Bandgap
- Hg3Te2Cl2: 2.63 eV
- MoTe2: 1.0 eV
- PbFe2Te4: 0.55 eV
- In4Te3: 0.48 eV
- Bi2Te1.6S1.4: 0.2 eV
- Ca2CdTeO6: 3.9 eV
- Ga2Se0.3Te2.7: 1.15 eV
- MnCd4Te5: 1.72 eV
- GaSe0.32Te0.68: 1.77 eV
- MoH2Te2O8: 3.39 eV